Table 5. Bandgap of some solids
Material	Eg (eV)
SbSeBr	1.84
Cs2SnI3.18Br2.82	1.52
AsSBr	2.5
Cs2TiI2Br4	1.38